Some typical values of the gap are 1.12 eV for Si, 3.9 eV for SrMg3SiN4, 1.17 eV for Ba0.928Ca0.072Si2 and 8.7 eV for Mg3Al2Si3O12.